How wide is the band gap in NaLa(WO4)2? It's approximately 4.07 eV.

The accepted value for the band gap of Zn3WN4 is about 4.0 eV.

Take the band gap of CsTi0.5W1.5O6 to be 3.5 eV.

CsZr0.5W1.5O6 is characterized by a band gap of around 3.5 eV.